Consider InOOH, which has a band gap of around 3.7 eV.

Another example is C₅H₆ClN₃O₂, with a band gap of 2.87 eV.